MnAl2O4 (Fd-3m, 296 K): Fraction of tetrahedral Mn sites occupied by Al (Al-on-Mn antisites, matched by as many Mn on octahedral Al sites; 0 is the ideal normal spinel) in a stoichiometric crystal cooled slowly to 900 °C and then quickly to room temperature by measurement -> value 0.1 atoms per formula unit